Ba₂AsSbSe₅ exhibits a band gap of 1.43 eV. The band gap is 3.81 eV in SrSe, against 1.28 eV in Ge₂SeS. How wide is the band gap in CsZnYSe₃? It's approximately 2.41 eV. The band gap of LaBiSSeO is about 0.5 eV. Pb0.83Sn0.17Se has a 0.11 eV band gap.